Table 4. Bandgap of some solids
Material	Eg (eV)
Dy3GaS6	2.8
DyBi	0
Dy4GaSbS9	2.58
DyCrO3	3.28